Table 2. Energy gap of some solids
Material	$E_g$ (eV)
aluminium arsenide (AlAs)	2.16
LiEuAsS3	2.0
K7TaAs4	1.8
AsP	0.23